It takes around 1.4 eV to lift an electron across the band gap of TbMn2O5. MnU6 is a metallic conductor, and has no band gap. Lu2NiMnO6 possesses a band gap of about 1.56 eV. Lanthanum manganese oxide (LaMnO3) and Mn0.55Zn0.45GeN2 have band gaps of 1.1 and 2.6 eV, respectively. Pr0.5Sr0.5MnO3 has a band gap of approximately 0.3 eV.